- Pr2Pd2Pb (P4/mbm): unit cell (experimental) a = 7.88 Å, c = 3.84 Å, 23.8 Å³ per atom
- UGa5Ni (P4/mmm): unit cell (experimental) a = 4.23 Å, c = 6.77 Å, 17.3 Å³ per atom
- Cs2ZrCu3F12 (R-3m, 292 K): unit cell (experimental) a = 7.16 Å, c = 20.45 Å, 16.8 Å³ per atom
- In1.978Cu0.022O3 (R-3c, nanostructure): unit cell (experimental) a = 5.49 Å, c = 14.51 Å
- Pd0.95Te1.00As0.05 (P63/mmc): unit cell (experimental) a = 4.11 Å, c = 5.64 Å
- H11C5SN3 (P21/c, 220 K): unit cell (experimental) 9.6 Å³ per atom
- C4H7ClINO (P-1, 110 K): unit cell (experimental) 12.1 Å³ per atom
- CsMgH3 (R-3m, powder): unit cell (experimental) a = 6.25 Å, c = 22.38 Å
- CaCo1.87As2 (I4/mmm, 293 K): unit cell (experimental) a = 3.99 Å, c = 10.31 Å
- La3GaS5O (Pnma): unit cell (experimental) a = 10.78 Å, b = 4.03 Å, c = 19.95 Å, 21.7 Å³ per atom
- MgCl2 (P-3m1): unit cell (experimental) a = 3.64 Å, c = 5.93 Å, 22.7 Å³ per atom
- Sc5Co4Si10 (P4/mbm): unit cell (experimental) a = 12.01 Å, c = 3.94 Å, 14.9 Å³ per atom
- KBePO4 (Pna21): unit cell (experimental) a = 8.34 Å, b = 8.51 Å, c = 4.94 Å, 12.5 Å³ per atom
- NaTiSi2O6 (P-1, 190 K): unit cell (experimental) 10.9 Å³ per atom
- PH8C5N3O6 (P21/c, 150 K): unit cell (experimental) 9.5 Å³ per atom
- YbTlPd (P-62m): unit cell (experimental) a = 7.72 Å, c = 3.9 Å, 22.4 Å³ per atom
- GdMn2Si2 (I4/mmm): unit cell (experimental) c = 10.47 Å
- EuFe2As2 (I4/mmm): unit cell (experimental) a = 3.91 Å, c = 12.12 Å, 18.5 Å³ per atom
- Ca2BBrN2 (R-3m): unit cell (experimental) c = 25.81 Å
- Ho2Te4O11 (C2/c): unit cell (experimental) 14.3 Å³ per atom
- C18H16CoN6O2S2 (P-1, 173 K): unit cell (experimental) 10.7 Å³ per atom
- C5H6O2 (P21/c, 163 K): unit cell (experimental) a = 9.1 Å
- Ag8SnSe6 (Pmn21): unit cell (experimental) a = 7.92 Å, b = 7.82 Å, c = 11.05 Å, 22.8 Å³ per atom
- MgSO4 (Cmcm, powder, 300 K): unit cell (experimental) a = 5.17 Å, b = 7.88 Å, c = 6.5 Å